Some typical values of the band gap are 3.35 eV for Cs2KBiCl6 and 3.1 eV for Ba1.724H2.447Cl.